Laboratory data

According to lab measurements, Ga2SnTa5 (I4/mcm, on a single crystal) has a superconducting temperature of 1.8 K.